| Material | Bandgap (eV) |
|---|---|
| SrLaCuS₃ | 1.86 |
| copper manganese tin sulfide (Cu₂MnSnS₄) | 1.59 |
| indium sulphide (In₂S₃) | 2.0 |
| Ba₃FeS₄Cl | 1.65 |